The band gap in Ga0.2In1.8Se3 amounts to 1.98 eV. CuInS0.4Se1.6 has a band gap of 0.99 eV. InSn is metallic, so its band gap is 0 eV. The valence and conduction bands of Al0.28In1.72Se3 are separated by 2.0 eV. The band gap is 2.84 eV in Zn5In2S8, against 1.77 eV in Ba3In2Cu2S2O5.